The band gap of Ga0.999Eu0.001N is 3.39 eV.

The band gap in Ho3GaS6 amounts to 3.03 eV.

GaN's band gap is around 3.4 eV.

Ag0.5Ga0.5Ge0.5Se2 is a semiconductor with a band gap of 1.86 eV.